| composition | value [A], measured |
|---|---|
| LaSi2 (I41/amd, 120 K): Length of the longer (Ga/Si)-(Ga/Si) bond, in the zigzag chains, averaged over the mixed site, in ThSi2-type LaSi2 with 42% of the Si replaced by Ga (LaGa0.84Si1.16), at 120 K | 2.456 |